Reported measurements

Co (P63/mmc): Fe content up to which Co keeps ABAB hcp stacking; with more Fe it becomes ABAC double hcp, and above about 4 at.% Fe it is fcc | experimental | value 1 at.% Fe
Co3Mo (P63/mmc, polycrystal, 1073 K): Solubility limit of Fe in Co3Mo at 800 °C, as a percentage of all atoms, in equilibrium with the mu phase (Co,Fe)7Mo6 and bcc Fe-Co (saturated phase: 2.64 Fe, 75.37 Co, 21.99 Mo at.%) | experimental | value 2.64 at.% Fe
TaAl3 (I4/mmm, polycrystal): Amount of Fe that dissolves in the TaAl3 phase (atomic % of all atoms) when Fe is in excess: arc-melted Al-25Ta-8Fe (at.%), with the rest of the Fe in Al3Fe and a ternary phase. An as-cast solubility, not an equilibrated limit | experimental | value 0.5 at.% Fe